Band-gap energy
- CsHgYSe3: 2.54 eV
- Fe3Si5Y2: 0 eV
- YSi2: 0 eV
- Y3GaO6: 5.49 eV
- YVO4: 3.7 eV
- CuY3GeS7: 2.12 eV
- Y3GaS6: 2.88 eV
- Y2S3: 2.58 eV
- Y3Pt4Ge13: 0 eV
- Y5Ge3: 0 eV